| Crystal | $E_g$ (eV) |
|---|---|
| Rh4Sn13Sr3 | 0 |
| Sr2ZnMoO6 | 2.7 |